Cu2PHO5 is a wide-gap material. Its gap is 3.2 eV.

The gap of CsH3(SeO3)2 is about 4.77 eV.